Laboratory data

NbRu (P4/mmm) | measured | unit cell a = 3.05 Å, c = 3.41 Å, 15.9 Å³ per atom